GeZr₃ has no bandgap: it is a metal. Na₂GeSe₃ is characterized by a bandgap of 2.6 eV.